| compound | elastic constant C55 [GPa], experimental |
|---|---|
| Mg2SiO4 (Pnma) | 81 |